Going from PbTe0.6Se0.35S0.05 to Pb7Sb8S19, the band gap rises from 0.31 eV to 1.4 eV. For CsPbCO3F, Eg = 4.15 eV. PbFe2Te4 is a semiconductor with a band gap of about 0.55 eV.